K₂FeGe₃Se₈
Band gap: 1.95 eV

Bi₁₂GeO₂₀
Band gap: 3.25 eV

Cu0.635Ga0.62Ge0.375S2
Band gap: 2.29 eV

CuInGeSe₄
Band gap: 1.26 eV

ZrGeTe₄
Band gap: 0.5 eV

K₄GeP₄S₁₂
Band gap: 3.0 eV

CaMnGe₂O₆
Band gap: 3.44 eV

Tl₂GeTe₅
Band gap: 0.17 eV

GeBi₄Te₇
Band gap: 0.21 eV

SrPt₄Ge₁₂
Band gap: 0 eV